Another example is zinc nitride fluoride, with a forbidden gap of 2.8 eV. The conduction band of Sr(ZnSb)2 lies 0.27 eV above its valence band.